Band-gap energy
- CsHfCuS3: 1.7 eV
- HfAl3: 0 eV
- Hf0.3Ti0.7Se2: 0.1 eV
- HfZn2: 0 eV